| Crystal | $E_g$ (eV) |
|---|---|
| BaZr0.8Sn0.2O3 | 4.5 |
| Pd₂ZrIn | 0 |
| Zr₇₅Rh₂₅ | 0 |
| BaZr0.96Fe0.04O3 | 3.4 |
| Zr0.8Ti0.2S3 | 1.65 |
| BaZrS₃ | 1.81 |